LaOCuSe possesses a band gap of 2.8 eV.

The conduction band of LiIn2CuSe4 lies 1.5 eV above its valence band.

With a band gap of around 0.28 eV, Pb0.94Ge0.06Se is a narrow-gap material.

Consider Zn0.12Mn0.88Ga2Se4, which has a band gap of 2.65 eV.

NbSe3 is a metallic conductor, and has no band gap.

Zn0.83Cd0.17Se possesses a band gap of about 2.49 eV.

For CuSe3Br, the band gap is about 2.0 eV.

The band gap of HfS0.8Se1.2 (1.54 eV) is narrower than that of Ba2GaSe4 (1.63 eV).

The accepted value for the band gap of Tl2GeSe3 is 1.7 eV.